ZnTm2S4 (E_g = 3.6 eV) is a wide-gap material.

ZnSnP14 exhibits a gap of 1.6 eV.